Task: give the experimental result for C7H7CaNO6 (Cc, 293 K).
Answer: unit cell 10.67 Å³ per atom

Task: give the experimental result for TaTe4 (P4/mcc).
Answer: unit cell a = 6.51 Å, c = 6.81 Å

Task: give the experimental result for Zn2SiO4 (R-3).
Answer: unit cell a = 13.971 Å, c = 9.334 Å, 12.52 Å³ per atom

Q: What unit cell has been measured for Na4Ca4Be4AlSi7O24F4 (I-4)?
A: a = 10.526 Å, c = 9.887 Å, 11.41 Å³ per atom.

Task: give the experimental result for FeSiNi2 (Fm-3m).
Answer: unit cell a = 5.563 Å

Q: What unit cell has been measured for BaAg2 (Imma)?
A: a = 4.958 Å, b = 8.063 Å, c = 8.453 Å, 28.16 Å³ per atom.

Q: What unit cell has been measured for Cd0.95Au1.05 (Pmma)?
A: b = 3.148 Å.

Q: What unit cell has been measured for EuCl3O12 (P63/m)?
A: a = 9.25 Å, c = 5.749 Å, 13.31 Å³ per atom.

Q: What unit cell has been measured for Cu0.111Ag0.889I (F-43m)?
A: a = 6.488 Å.

Q: What unit cell has been measured for GdCo3B2 (P6/mmm)?
A: a = 5.059 Å, c = 3.019 Å, 11.15 Å³ per atom.

Q: What unit cell has been measured for AgAsPbS3 (P21/c)?
A: b = 12.632 Å.

Task: give the experimental result for Ho2Pd2Pb (P4/mbm, polycrystal).
Answer: unit cell a = 7.728 Å, c = 3.633 Å